Measured properties

Q: What thermal conductivity has been measured for SrWO4 (I41/a, along a, at 303 K, by the laser flash method, on a single crystal)?
A: 3.13 W/(m K).

Task: give the experimental result for KTa0.67Nb0.33O3 (Pm-3m, 303.15 K).
Answer: thermal conductivity 5.592 W/(m K)

Task: give the experimental result for Cu0.6Ag0.4InTe2 (I-42d, subtracted, 295 K).
Answer: thermal conductivity 1.88 W/(m K)

Q: What thermal conductivity has been measured for CuAgS (Cmcm, roughly, over a range that takes in superionic phases above 361 K, from 300 to 550 K)?
A: 0.5 W/(m K).

Task: give the experimental result for MoTe2 (P63/mmc, in the basal plane, 300 K).
Answer: thermal conductivity 19 W/(m K)

Q: What thermal conductivity has been measured for Fe2NiO4 (Fd-3m, polycrystal, 93.3% dense, 300 K)?
A: 12.3 W/(m K).

Q: What thermal conductivity has been measured for Pb0.2Sn0.8Se (Pnma, subtracted, 295 K)?
A: 0.62 W/(m K).

Q: What thermal conductivity has been measured for As2Te3 (R-3m, polycrystal, subtracted, 300 K)?
A: 0.6 W/(m K).

Q: What thermal conductivity has been measured for Si3N3.71O0.22 (Fd-3m, 295 K)?
A: 23 W/(m K).

Q: What thermal conductivity has been measured for LiIO3 (P63, in the basal plane, 298 K)?
A: 1.27 W/(m K).

Q: What thermal conductivity has been measured for EuZn2Sb2 (P-3m1, subtracted, 295 K)?
A: 1.88 W/(m K).

Task: give the experimental result for CuCl (F-43m, 295 K).
Answer: thermal conductivity 0.84 W/(m K)